FeAs is metallic, so its band gap is 0 eV. Take the band gap of Ga0.25Al0.75As to be about 2.0 eV. What is the band gap of K₂SnAs₂S₆? It is about 1.89 eV. For Hg₃AsS₄Cl, the band gap is about 2.41 eV.